With an energy gap of 2.54 eV, Bi12O15Cl6 is a semiconductor. Another example is Bi2Zr2O7, with an energy gap of 2.27 eV. The accepted value for the energy gap of Na3BiO4 is 2.61 eV. BiMn2O5 is known to have an energy gap of 1.2 eV. The valence and conduction bands of Bi2S3 are separated by around 1.3 eV. BeGeN2 is a wide-gap material. Its energy gap is approximately 4.9 eV. Be22Mo is metallic, so its energy gap is 0 eV. PuBe13 is a metal, with no energy gap. Be5Os has an energy gap of 0 eV. It is a metal. The energy gap of CsBe2BO3F2 is 8.23 eV.